Experiments find that ZnGeAs2 (I-42d, 300 K) has a thermal conductivity of 11 W/(m K).